Barium metaniobate (BaNb2O6) has a bandgap of 3.77 eV.

It takes 3.85 eV to lift an electron across the bandgap of CsLa2Ti2NbO10.

Strontium pyrotantalate (Sr2Ta2O7) has a wider bandgap (4.6 eV) than La2CoIrO6 (0.26 eV).

The bandgap in lanthanum oxide (La2O3) amounts to approximately 6.0 eV.

What is the bandgap of niobium(II) oxide (NbO)? It has none, as it is a metal.

The accepted value for the bandgap of BiFeWO6 is about 2.35 eV.

The bandgap of neodymium hafnium oxide is 5.0 eV.

Strontium orthoplumbate (Sr2PbO4) has a bandgap of 1.75 eV.

$E_g$(neodymium indate (NdInO3)) = 4.13 eV.